Barium calcium tungsten oxide (Ba2CaWO6) exhibits a band gap of 3.6 eV.

E_g(nickel oxide (NiO)) = 3.85 eV.

La3NbO7 is a wide-gap material whose band gap is 3.9 eV.

CaTa4O11 has a 4.4 eV band gap.

SrTi(PO4)2 has a 3.6 eV band gap.

The valence and conduction bands of Ba2ZnTeO6 are separated by around 3.52 eV.